Values from experiment

Experiment gives Na6P4Pb3S16 (R3m, 293 K) a unit cell of a = 19.453 Å, c = 6.172 Å, 23.25 Å³ per atom.
Experiments find that Ti0.25Hf0.75Te2 (P-3m1, 297 K) has a unit cell of a = 3.899 Å, c = 6.611 Å.
Experiment gives FeSb2 (Pnnm) a unit cell of a = 5.833 Å, b = 6.736 Å, c = 3.197 Å, 20.94 Å³ per atom.
Experiment gives Sr2TaInO6 (C2/m) a unit cell of 13.61 Å³ per atom.